| Compound | Band gap (eV) |
|---|---|
| In1.2Ga0.8HgSe4 | 1.79 |
| CdIn2Se4 (α) | 1.51 |